YNbO₄ is characterized by a band gap of 4.4 eV.

Pb₃Y has a band gap of 0 eV. It is a metal.